The accepted value for the band gap of TmNiSb is approximately 0.26 eV. For Cu₃SbSe₄, E_g = 0.31 eV. For Pb₅Sb₄S₁₁, the band gap is about 1.32 eV. InSb has a band gap of around 0.17 eV. SbI₃ possesses a band gap of 2.3 eV. It takes around 0.52 eV to lift an electron across the band gap of Eu(CdSb)₂.